Table 1. Bandgap of some solids
Material	$E_g$ (eV)
Zr2Ru3Si4	0
Zr3Ir	0
Fe0.17ZrSe2	0.43
Zr3Bi	0
ZrI2	0.1
Tc2Zr	0